Band gap
- KCeSiS₄: 2.68 eV
- CeMgZn₂: 0 eV
- K₄Ce₂Ta₁₀O₃₀: 2.3 eV
- Ce₄Si₃S₁₂: 2.38 eV
- CeRu₄As₁₂: 0.1 eV
- CeSF: 2.08 eV
- Ce₃Sn: 0 eV
- CeC₂: 0 eV
- CeVO₄: 1.8 eV
- Ce₂Ni₃Si₅: 0 eV